Take the band gap of Tl4PbSe3 to be 0.34 eV.

CsPbBr1.8Cl1.2's band gap is 2.53 eV.

Consider dicalcium lead tetraoxide (Ca2PbO4), which has a band gap of 2.94 eV.

The band gap of PbTl2 is 0 eV, as it is metallic.

For ScV0.1P0.9O4, the band gap is 4.24 eV.

LaCd3P3 has a 0.73 eV band gap.

Rhodium diphosphide is known to have a band gap of approximately 1.0 eV.

The band gap of Cd3As1.32P0.68 is 0.23 eV.

Ca2CdP2 exhibits a band gap of approximately 1.98 eV.

Potassium pentadecaphosphide is characterized by a band gap of 1.8 eV.